AlLa is a metallic conductor, and has no bandgap. The bandgap of La(CoB)₂ is 0 eV, as it is metallic.